Some typical values of the bandgap are 0 eV for YZn, 0 eV for Zn, 0 eV for MgZn5 and 4.32 eV for ZnCN2.